K2FeGe3Se8 has a band gap of about 1.95 eV. E_g(K3Rb3Zn4Sn3Se13) = 2.6 eV. Going from K2Hg3Sn2S8 to K4GeSe4, the band gap rises from 2.4 eV to 2.46 eV. KC8 is a metallic conductor, and has no band gap. Take the band gap of KSnAsS5 to be 2.11 eV. KSr4B3O9 is a wide-gap material. Its band gap is about 3.91 eV. Hg4K is a metal (E_g = 0 eV). Another example is KIO3, with a band gap of 4.02 eV. E_g(KThCuS3) = 2.95 eV.